PaO (Fm-3m) by measurement -> unit cell a = 4.923 Å, 14.91 Å³ per atom
Sm3NiGaS7 (P63, powder) by measurement -> unit cell c = 6.093 Å
WSe2 (P63/mmc, 2H) by measurement -> unit cell c = 12.95 Å
UAsC4N2O6 (P-1, 176 K) by measurement -> unit cell 16.61 Å³ per atom
Ba2TiO4 (P21/c) by measurement -> unit cell 17.65 Å³ per atom
LaNi2P2 (I4/mmm, 295 K) by measurement -> unit cell a = 4.01 Å, c = 9.604 Å
CaCO3 (Pnma) by measurement -> unit cell a = 5.743 Å, b = 4.962 Å, c = 7.969 Å, 11.35 Å³ per atom
In0.88496Pb0.11504 (I4/mmm, 78 K) by measurement -> unit cell c = 5.019 Å
PH5NO4 (P21/c) by measurement -> unit cell 8.64 Å³ per atom
K3TiMo9PO44 (P-1, 273 K) by measurement -> unit cell 21.70 Å³ per atom
Y2TiNiO6 (Pnma, 293 K) by measurement -> unit cell a = 5.604 Å
Na4NpH7O9 (P-1, 293 K) by measurement -> unit cell 11.22 Å³ per atom